| Crystal | Band gap (eV) |
|---|---|
| PbTa4O11 | 3.8 |
| RbPb2Br4I | 2.94 |
| Pb14As6S23 | 1.38 |
| Pb9As4S15 | 1.6 |
| Pb0.85Sn0.15Te | 0.11 |
| PbSbO2Br | 2.67 |
| Pb0.9Cd0.1I2 | 2.4 |
| PbBi4Te7 | 0.2 |
| PbBi2O6 | 1.92 |
| Pb0.8Sn0.2Te | 0.2 |